With a band gap of approximately 1.6 eV, LaTmS₃ is a semiconductor.

The band gap of LaSn₃ is 0 eV, as it is metallic.

What is the band gap of CdLa₂O₂Se₂? It is 3.3 eV.

La₃TaO₇ is characterized by a band gap of 4.6 eV.

LaPd₃ is a metal, with no band gap.

For LaPt₄Ge₁₂, the band gap is zero.